Measured properties

CaF2 (Pnma, powder): Onset pressure of the change from cubic fluorite CaF2 (Fm-3m) to the cotunnite phase (Pnma) on room-temperature compression in 4:1 methanol-ethanol; Pnma is the high-pressure form, and the two coexist up to 10.5 GPa | lab-measured | value 8.9 GPa
SiO2 (P43212, powder): Approximate hydrostatic pressure at which tetragonal alpha-cristobalite transforms to monoclinic cristobalite II on increasing pressure (reversible, first-order displacive transition) | lab-measured | value 1.5 GPa